Laboratory data

[experimental] C3HCl2 (P21/c, 200 K): unit cell = 15.79 Å³ per atom
[experimental] LaNiSb (P63/mmc, powder): unit cell = a = 4.406 Å, c = 8.396 Å
[experimental] Si2CN4 (Aea2, powder): unit cell = a = 5.44 Å, b = 13.58 Å, c = 4.81 Å
[experimental] LaS0.813Se0.187F (P4/nmm): unit cell = a = 4.06 Å, c = 6.992 Å
[experimental] Sr2P2H10CCl2O11 (P21/c, 120 K): unit cell = 11.19 Å³ per atom
[experimental] TbVO4 (Fddd, orthorhombic Jahn-Teller distorted zircon, 22 K): unit cell = c = 6.315 Å
[experimental] OsS2 (Pa-3): unit cell = a = 5.619 Å, 14.78 Å³ per atom
[experimental] C7H4Se (Pbca, 293 K): unit cell = a = 6.542 Å, b = 9.1 Å, c = 19.268 Å, 11.95 Å³ per atom
[experimental] MnNiSb (F-43m, powder, 295 K): unit cell = a = 5.945 Å
[experimental] Zn3Sn3Se9NO4 (P1, 273 K): unit cell = 29.10 Å³ per atom
[experimental] Hf2Al (I4/mcm): unit cell = a = 6.776 Å, c = 5.372 Å
[experimental] C8H21NO4S (P-1, 295 K): unit cell = 8.43 Å³ per atom
[experimental] Cs2B7H5O14 (P21/c, 298 K): unit cell = 12.38 Å³ per atom
[experimental] KTaGeO5 (Pna21): unit cell = a = 13.386 Å, b = 6.658 Å, c = 10.997 Å, 15.31 Å³ per atom
[experimental] YMnO3 (P63cm, 200 K): unit cell = a = 6.154 Å, c = 11.453 Å, 12.52 Å³ per atom
[experimental] CeAsRh (Pnma): unit cell = a = 7.535 Å, b = 4.308 Å, c = 7.365 Å, 19.92 Å³ per atom